composition, source, formation enthalpy [kJ/mol]
"FeSe2 (Pnnm, powder, 298.15 K)", experimental, -108.7
"AlBr3 (P21/c, 298.15 K)", experimental, -494.8
"LiH (Fm-3m, 300 K)", experimental, -91
"CuSbS2 (Pnma, powder, 298 K)", experimental, -126.9
"CuBr2 (C2/m, at 298 K, by solution calorimetry)", experimental, -138
NiC2O4 (P21/c), experimental, -857.1
"LiPF6 (R-3, 298.15 K)", experimental, -2296
"NaNO2 (Imm2, at 298 K)", experimental, -359
"HfMn2 (P63/mmc, powder)", experimental, -60.9
"YTaO4 (C2/c, powder, 298 K)", experimental, -2067
"Li13Si4 (Pbam, powder, 298 K)", experimental, -416.5
"VF4 (P21/c, 298 K)", experimental, -1412
C5H5Cl3Ti (P21/m), experimental, -609.9
"LiBO2 (P21/c, at 298 K)", experimental, -1022
RbAuBr4 (P21/c), experimental, -497.5
"CaFe2O4 (Pnma, 298 K)", experimental, -1480
"Sr2Si (Pnma, powder, 298 K)", experimental, -119.1
"MnTe (P63/mmc, powder, 298 K)", experimental, -111.3
Ti3Al (P63/mmc), experimental, -100
"Ag3AsSe3 (R3c, powder, 298 K)", experimental, -101.8
"NiC2O4 (P21/c, powder)", experimental, -855.1
"NaHoF4 (P-6, 298 K)", experimental, -2308
Yb2Ni17 (P63/mmc), experimental, -264.2
"CaGa2 (P63/mmc, give or take 0.05, at 298 K, by liquid-gallium solution calorimetry)", experimental, -116